Measured properties

| composition | value [Y atoms per formula unit], measured |
|---|---|
| ZrNi2 (Fd-3m, 870 K): Solubility limit: the largest fraction x of Zr replaced by Y in the cubic Laves phase YxZr1-xNi2 at 870 K (upper end of its homogeneity range, x = 0.12 to 0.20) | 0.2 |